Reported measurements

| formula | unit cell, experimental |
|---|---|
| CaPrCrO4 (Cmce, 200 K) | b = 11.993 Å |